Table 6. Band gap of some solids
Material	E_g (eV)
AlF3	11.0
LaF3	9.7
SbF3	4.3
CsPbCO3F	4.15
Zn(OH)F	3.6
AgF	2.8